Ba3LaNb3O12 is characterized by a band gap of approximately 4.07 eV.

LiBi4Nb3O14's band gap is approximately 3.0 eV.

E_g(NbO2) = 0.88 eV.

Nb3Ge has no band gap: it is a metal.

The valence and conduction bands of EuNbO4 are separated by 4.73 eV.

The band gap of NbI5 is 1.0 eV.

NiNb2O6 has a 2.2 eV band gap.

For OsNb3, the band gap is zero.

Tl3NbS4 is characterized by a band gap of approximately 2.58 eV.

Nb3Al is a metallic conductor, and has no band gap.